Table 6. Band-gap energy of some solids
Material	$E_g$ (eV)
SmInO3	4.12
AgLu(MoO4)2	3.08